The band gap is 0 eV for AlGe₂, 1.6 eV for aluminum antimonide (AlSb), 0 eV for aluminum, 0.4 eV for FeGa2.634Al0.366, 2.67 eV for copper aluminum selenide and 0 eV for americium.